Band gap
- CeClO: 3.05 eV
- Cu(OH)Cl: 2.4 eV
- PbCl2: 4.88 eV
- CoCl2: 3.35 eV
- KClO3: 8.0 eV
- RhSeCl: 1.4 eV
- Zn2NCl: 3.21 eV
- Nb3Cl8: 1.12 eV
- Cs3Bi2I6Cl3: 2.07 eV
- CaCl2: 10.5 eV